Ba1.812H2.618Br is known to have a bandgap of 3.1 eV. The conduction band of H₄Pb₃C₄Br₄O₄ lies 3.71 eV above its valence band.